Band gap
- Cu0.635Ga0.62Ge0.375S2: 2.29 eV
- Mn2Ga2S5: 1.58 eV
- GaTe0.65Se0.35: 1.8 eV
- Ga2Se1.2Te1.8: 1.3 eV
- Ba4Ga4SnSe12: 2.16 eV
- BGSe (BaGa4Se7): 2.64 eV
- CsGaSe3: 2.17 eV
- nickel thiogallate: 1.5 eV
- RbGaGeS4: 3.26 eV
- elemental gallium: 0 eV